For Li2MgSnSe4, the band gap is about 2.62 eV.

Take the band gap of Mg3Sb1.4Bi0.6 to be 0.27 eV.

The band gap in Mg0.457Mn0.543SiN2 amounts to approximately 3.6 eV.

Dimagnesium germanide is characterized by a band gap of 0.54 eV.

Mg3Sb1.1Bi0.9 is a narrow-gap material. Its band gap is 0.24 eV.

Hg2Mg is metallic, so its band gap is 0 eV.